Cd0.908Zn0.092Te is characterized by a gap of 1.56 eV. Cu2.09Zn1.06Ge0.95Se4 is known to have a gap of 1.31 eV. What is the gap of ZnSe0.91Te0.09? It is around 2.42 eV. The gap of Cs₂ZnGe₃Te₈ is around 1.07 eV. With a gap of 2.7 eV, Sr₂ZnCu₂(SO)₂ is a semiconductor. Sr₂ZnGe₂OS₆ is a wide-gap material with a gap of around 3.3 eV.